Laboratory data

## Ca2ZnSi2O7 (P-421m)
Experimental results
melting point: 1698 K

## CaZn5 (P6/mmm)
Experimental results
melting point: 968 K